Experimental results

compound, source, value [nm3]
"SrSnO3 (Pnma, powder): Volume of the orthorhombic unit cell (four formula units) of SrSnO3 with 15% of the Sn replaced by Fe; the volume itself, not a change", experimental, 0.26